Laboratory data

formula	unit cell (lab-measured)
LiEuAsS3 (P21/c, 100 K)	21.55 Å³ per atom
NdMg (Pm-3m)	a = 3.86 Å, 28.76 Å³ per atom
Ti3AlC2 (P63/mmc, powder)	c = 18.5 Å
CaC6 (R-3m, rhombohedral stage-1 graphite intercalation compound, hexagonal setting)	a = 4.333 Å, c = 13.572 Å
ScSiAu (P-6m2)	a = 4.212 Å, c = 6.803 Å, 17.42 Å³ per atom
CuCrO2 (R-3m, polycrystal)	a = 2.975 Å, c = 17.103 Å
DyNiSn (Pnma, polycrystal)	c = 7.656 Å
MgPSe3 (R-3)	a = 6.4 Å
Ba3Li2V2Cl4O7 (C2/m, 293 K)	18.55 Å³ per atom
TiCo2Ge (Fm-3m, powder)	a = 5.811 Å
Nb4SiSb2 (I4/mcm, tetragonal V4SiSb2-type, 160 K)	a = 10.364 Å, c = 4.915 Å
GdInAu (P-62m)	a = 7.7 Å, c = 3.98 Å, 22.71 Å³ per atom
TlBS2 (R-3m)	a = 9.891 Å, c = 17.412 Å, 20.49 Å³ per atom
SiNi2O4 (Pnma, 298 K)	a = 10.118 Å, b = 5.913 Å, c = 4.726 Å, 10.10 Å³ per atom
Ca3Cr2Si3O12 (Ia-3d)	a = 11.997 Å, 10.79 Å³ per atom
K2ThTe3O12 (Pnma, 293 K)	a = 11.451 Å, b = 7.335 Å, c = 12.491 Å, 14.57 Å³ per atom
Cu1.06Pd0.94 (Fm-3m, 5.1 nm)	a = 3.75 Å
Zr4Fe2N (Fd-3m, powder)	a = 12.2 Å
Os0.80Pt0.20 (P63/mmc)	a = 2.735 Å, c = 4.375 Å
Zn0.5Mn2.5O4 (I41/amd, 300 K)	a = 5.737 Å, c = 9.35 Å
CsAuSe3 (C2/c)	a = 6.483 Å, b = 13.789 Å, c = 7.651 Å
CdTe0.08S0.92 (F-43m)	a = 5.876 Å
Y5Sb3 (P63/mcm, powder)	a = 8.889 Å, c = 6.326 Å
NbB2 (P6/mmm)	a = 3.102 Å